Reported measurements

Task: give the experimental result for Fe2VO4 (Fd-3m, powder, cubic inverse spinel).
Answer: unit cell a = 8.418 Å

Q: What unit cell has been measured for HfTa4C4.7 (Fm-3m)?
A: a = 4.484 Å.

Task: give the experimental result for CaGaPt (Pnma).
Answer: unit cell a = 7.184 Å, b = 4.429 Å, c = 7.595 Å, 20.14 Å³ per atom

Q: What unit cell has been measured for C4H5O2 (P-1, 173 K)?
A: 9.17 Å³ per atom.